Band gap
- Cd12Ge17B8O58: 4.27 eV
- Cd0.9Zn0.1Te: 1.57 eV
- cadmium orthogermanate: 3.15 eV
- Li4CdGe2S7: 3.6 eV
- Cd2NF: 2.48 eV
- cadmium oxide (CdO): 0.84 eV
- Cs2Cd3Te4: 2.45 eV
- cadmium gallium oxide: 3.5 eV
- CdTm2S4: 2.4 eV
- CdAlInS4: 3.2 eV